Consider SiBiTe3, which has a bandgap of 0.25 eV.

Consider Lu2SiO5, which has a bandgap of around 6.6 eV.

For SmPt2Si2, the bandgap is zero.

The bandgap of Ta2Si is 0 eV, as it is metallic.

The bandgap of UIrSi3 is 0 eV, as it is metallic.

Eu2SiO4 ($E_g$ = 2.5 eV) is a semiconductor.

What is the bandgap of Mg0.457Mn0.543SiN2? It is approximately 3.6 eV.

CeRh2Si2 has no bandgap: it is a metal.

$E_g$(SiC (α)) = 3.0 eV.

Al2SiO5 is known to have a bandgap of approximately 9.4 eV.